Take the band gap of CsSnCl0.3Br2.7 to be about 1.87 eV. Tricesium bismuthide is known to have a band gap of 0.5 eV. How wide is the band gap in Cs2HgSe2? It's 2.9 eV. What is the band gap of CsBi2? It has none, as it is a metal.